| Compound | E_g (eV) |
|---|---|
| Ga0.999Eu0.001N | 3.39 |
| EuMn2P2 | 0.68 |
| EuV2BiO8 | 2.64 |
| Eu3InP3 | 0.5 |